With a bandgap of 3.8 eV, K₂SrTa₂O₇ is a wide-gap material. (TaSe₄)₂I and KTa0.5Nb0.5O3 have bandgaps of 0.26 and 3.6 eV, respectively. Copper tantalum selenide (Cu₃TaSe₄) has a 2.35 eV bandgap.